The band gap of Na2ZnSnS4 is about 3.1 eV. NaHfCuSe3 possesses a band gap of approximately 1.3 eV. Disodium hexatitanate is a wide-gap material with a band gap of approximately 3.5 eV. Na3In2P3 is characterized by a band gap of 1.27 eV. The valence and conduction bands of Na0.2K0.8AsSe2 are separated by about 2.07 eV. NaSb is a semiconductor with a band gap of about 0.82 eV.